| Material | Bandgap (eV) |
|---|---|
| Al0.28In1.72Se3 | 2.0 |
| Ba2As2Se5 | 1.45 |
| Cu2.07Zn1.06Ge0.86Si0.10Se4 | 1.36 |
| PdSSe | 0.65 |